Ti0.96Cu0.04O2
Band gap: 3.06 eV

Ti₃Ir
Band gap: 0 eV

SrLa₄Ti₄O₁₅
Band gap: 3.82 eV

K0.5Bi0.5TiO3
Band gap: 3.01 eV

potassium tetratitanate
Band gap: 3.54 eV

La₂TiZnO₆
Band gap: 3.9 eV